For RbMoO3(IO3), the gap is approximately 3.1 eV. The gap of Rb7NbAs4 is approximately 1.8 eV.